Ti2InN is a metallic conductor, and has no band gap. What is the band gap of In4SnSe4? It is around 1.6 eV. The conduction band of Li3InP2 lies 1.99 eV above its valence band. InPS4 (Eg = 3.44 eV) is a wide-gap material. The accepted value for the band gap of InAs0.66P0.34 is 0.7 eV. Indium oxide (In2O3) has a 2.8 eV band gap. In3Ir is a metallic conductor, and has no band gap. Strontium indium oxide (SrIn2O4) (Eg = 3.6 eV) is a wide-gap material. LaInPt is metallic, so its band gap is 0 eV. Eg(Al0.66In1.34Se3) = 2.2 eV.